Consider HgGaInS4, which has a band gap of around 2.41 eV. Tl2Hg3Se4 has a 1.57 eV band gap. The band gap in AgHgPS4 amounts to approximately 2.63 eV. $E_g$(HgIn2S4) = 2.0 eV. The band gap of Hg4K is 0 eV, as it is metallic. The band gap of Hg3Te2Br2 is 2.7 eV. For Cs2HgSe2(H2O)2, $E_g$ = 2.4 eV. HgSb4S8 and PbHg3Ti4O12 have band gaps of 1.68 and 2.12 eV, respectively. BaHg is a metal, with no band gap.